| Material | $E_g$ (eV) |
|---|---|
| Ga1.2In0.8O3 | 3.82 |
| CuGa0.75In0.25Se2 | 1.46 |